Measured properties

## TeO2 (P43212, 295 K)
Experimental results
Grüneisen parameter: 0.9

## FeAs (Pnma, 295 K)
Experimental results
Grüneisen parameter: 2.3